Band gap
- Ba₂CaWO₆: 3.6 eV
- BaFe₂Se₃: 0.25 eV
- CsBa₂SnS₄Cl: 2.6 eV
- Ba₂Ca(BO₂)₆: 6.97 eV
- Ba₂In₂O₅: 2.94 eV
- BaHfN₂: 2.17 eV
- Ba₃Lu₄O₉: 5.64 eV
- Cu₂BaSiSe₄: 2.62 eV
- BaSn₂S₅: 2.35 eV
- Ba₂CdTeO₆: 3.3 eV